Experimental results

compound	value (measured) [%]
Ca3NbAl3(SiO7)2 (P321): Relative increase in the piezoelectric stress constant e11 near room temperature on going from the all-gallium end member Ca3NbGa3Si2O14 to Ca3Nb(Ga0.75Al0.25)3Si2O14, that is, as the Ga fraction on the Al/Ga site falls from 1 to 0.75 (positive means larger in the Al-containing crystal)	7.2
LiV2O4 (Fd-3m, film): Change of the lattice constant along [001] relative to bulk (positive means longer) in a LiV2O4 film under 1.9% biaxial compressive epitaxial strain in the (001) plane	1.9